[experimental] SnSe (Fm-3m, film): Approximate Ca fraction x on the Sn site in Sn1-xCaxSe films at which the structure changes, with rising x, from layered orthorhombic (below) to cubic rock salt (above): value = 0.18 Ca fraction x of the cation sites